composition, source, Néel temperature [K]
"NdMnO3 (Pnma, roughly, of the Mn moments, from thermal expansion, on a single crystal, for Mn)", lab-measured, 85
"GdScO3 (Pnma, by magnetisation and heat capacity, on a single crystal)", lab-measured, 2.6
CeCuAl3 (I4mm), lab-measured, 2.7
"Sr2IrO4 (I41/acd, by neutron diffraction, on an array of single crystals)", lab-measured, 240
"MnIr (P4/mmm, roughly)", lab-measured, 1145
"YbPdAs (P-62m, by heat capacity and magnetic susceptibility, on a polycrystal)", lab-measured, 6.6
Cu2Cl2O (Fddd), lab-measured, 70
"GePrSc (I4/mmm, by neutron diffraction)", lab-measured, 140
"Ca2Cr2O5 (Ima2, by neutron diffraction and magnetic susceptibility, on a powder)", lab-measured, 220
"CeInPd2 (P63/mmc, from heat capacity, resistivity and susceptibility)", lab-measured, 1.23
"CeIn3 (Pm-3m, from the magnetic susceptibility, on a single crystal)", lab-measured, 10.2
ErB4Rh4 (I41/acd), lab-measured, 0.65
"RbFe2F6 (Pnma, from the magnetic susceptibility, on a powder)", lab-measured, 16
"MnTiO3 (R-3, by magnetic susceptibility and heat capacity)", lab-measured, 64
"C3Cr2Dy2 (C2/m, of the Dy moments, for Dy)", lab-measured, 23
"EuCuBi (P63/mmc, of the Eu moments, by susceptibility and heat capacity, on a single crystal, for Eu)", lab-measured, 11.2
KCrS2 (R-3m), lab-measured, 38
"TmAgSn (P-62m, from the specific heat, on a polycrystal)", lab-measured, 4.15
"HoCo2Si2 (I4/mmm, give or take 1, of the Ho moments, from the magnetic susceptibility, on a polycrystal, for Ho)", lab-measured, 13
"GdTiGe (P4/nmm, by magnetic measurements, on a polycrystal)", lab-measured, 412
"Tm2Fe3Si5 (P4/mnc, of the Tm moments, by ac susceptibility, on a single crystal, for Tm)", lab-measured, 1.15
"Ni2SnU2 (P4/mbm, of the U moments, from the heat capacity, on a single crystal, for U)", lab-measured, 25
"Er4Ga12Pd (Im-3m, by magnetic measurements, on a single crystal)", lab-measured, 5.2
"Gd(CuSi)2 (I4/mmm, of the Gd moments, from the magnetic susceptibility, on a single crystal, for Gd)", lab-measured, 12.1
"PrSn3 (Pm-3m, by Mössbauer spectroscopy and susceptibility, on a powder)", lab-measured, 8.6
"CaMn7O12 (R-3, from the magnetic susceptibility, on a single crystal)", lab-measured, 90
CoBr2 (P-3m1), lab-measured, 19
"Ba2MnWO6 (Fm-3m, give or take 1, by magnetic susceptibility, on a powder)", lab-measured, 8
"CeSnPt (Pnma, by magnetisation and specific heat, on a single crystal)", lab-measured, 7.5
"NdB4 (P4/mbm, by resistivity, on a single crystal)", lab-measured, 17
CaFeO3 (P21/c), lab-measured, 115
"RbVI3 (P63cm, by neutron scattering)", lab-measured, 25